MnHg is metallic, so its band gap is 0 eV.

Cd0.277Hg0.723Te is a narrow-gap material with a band gap of around 0.2 eV.

HgEuSnS4 is characterized by a band gap of 2.14 eV.

The band gap of CsHgYSe3 is 2.54 eV.

Tl2Hg3Se4 is a semiconductor. Its band gap is approximately 1.57 eV.

In1.2Ga0.8HgSe4 exhibits a band gap of about 1.79 eV.